| Compound | Band gap (eV) |
|---|---|
| K2TeBr6 | 2.17 |
| NaBr | 7.5 |